The forbidden gap in SrTaO₂N amounts to approximately 2.1 eV.

For LaPtBN, the forbidden gap is zero.

VN has no forbidden gap: it is a metal.

The valence and conduction bands of Zn₂PN₃ are separated by 3.7 eV.

The valence and conduction bands of Zr2.86N3.52O0.48 are separated by 1.75 eV.

Take the forbidden gap of BN (hexagonal) to be approximately 5.96 eV.